Band gap
- NiWO4: 2.97 eV
- Lu2NiMnO6: 1.56 eV
- BaNi2As2: 0 eV
- Yb2Ni12As7: 0 eV